Values from experiment

- DyCrO3 (Pnma, powder, UV-Vis diffuse reflectance): band gap (experimental) 3.3 eV
- LaI3 (Cmcm): band gap (experimental) 3.3 eV
- Sb2Se3 (Pnma, film, orthorhombic, external quantum efficiency): band gap (experimental) 1.2 eV
- Sr2VO4 (I4/mmm, film, optical conductivity): band gap (experimental) 0.2 eV
- Sr1.96Ca0.04NiWO6 (I4/m, diffuse reflectance): band gap (experimental) 3.1 eV
- HgTe (F-43m, a semimetal, at an unstated temperature): band gap (experimental) 0 eV
- Pb0.95Sn0.05Se (Fm-3m, magneto-optical Landau level spectroscopy, 4.2 K): band gap (experimental) 0.1 eV
- LaVO3 (Pnma, film, optical absorption): band gap (experimental) 1.1 eV
- Sb2Te2Se (R-3m, infrared transmission, 4.2 K): band gap (experimental) 0.4 eV
- CuIn0.57Al0.43Se2 (I-42d, film, long-wavelength edge of solar-cell quantum efficiency): band gap (experimental) 1.5 eV
- NiCr2O4 (Fddd, optical conductivity onset from reflectivity, 10 K): band gap (experimental) 2.5 eV
- RbCl (Fm-3m): band gap (experimental) 8.5 eV
- InTe (P63/mmc, film, 1 layer, scanning tunnelling spectroscopy): band gap (experimental) 2.1 eV
- Cs2InP2S7 (P21/c, powder, monoclinic P2_1/n, UV-vis diffuse reflectance, 300 K): band gap (experimental) 3.2 eV
- AgCl (Fm-3m, optical absorption, 4.2 K): band gap (experimental) 3.3 eV
- BiGaTeO6 (P312, UV-vis diffuse reflectance, 298 K): band gap (experimental) 3.5 eV
- Si0.026Ge0.966Sn0.008 (Fd-3m, diamond-type random alloy, photoluminescence, 293 K): band gap (experimental) 0.7 eV
- FeCr2O4 (Fddd, optical conductivity onset from reflectivity, 10 K): band gap (experimental) 2.5 eV
- Cd0.56Mg0.44Se (P63mc, photoacoustic spectroscopy, 300 K): band gap (experimental) 2.7 eV
- RuS2 (Pa-3, optical absorption): band gap (experimental) 1.2 eV
- GaAs (F-43m, photoluminescence peak, 77 K): band gap (experimental) 1.5 eV
- Sb2S3 (Pnma, film, orthorhombic stibnite, UV-vis absorption, 300 K): band gap (experimental) 1.8 eV
- CsPbBr2.7Cl0.3 (Pnma, diffuse reflectance): band gap (experimental) 2.4 eV
- BiOBr (P4/nmm, nanostructure, tetragonal layered, UV-vis diffuse reflectance): band gap (experimental) 2.7 eV
- CsGdZnTe3 (Cmcm, single-crystal optical absorption): band gap (experimental) 2.1 eV
- Rb2Au2I6 (C2/m, powder, distorted double perovskite, monoclinic, powder absorption spectroscopy): band gap (experimental) 1.1 eV
- Na3Bi (P63/mmc, film, 1 layer, scanning tunnelling spectroscopy, 5 K): band gap (experimental) 0.4 eV
- Ni0.952Nb0.048O (R-3m, film, optical transmittance): band gap (experimental) 3.7 eV
- TiO2 (C2/m, film, spectroscopic ellipsometry): band gap (experimental) 3.6 eV
- Mg0.95Co0.05TiO3 (R-3, film, optical band gap): band gap (experimental) 4.0 eV
- KTaO3 (Pm-3m, spectroscopic ellipsometry, 295 K): band gap (experimental) 3.5 eV
- CsLaGeS4 (P212121): band gap (experimental) 3.6 eV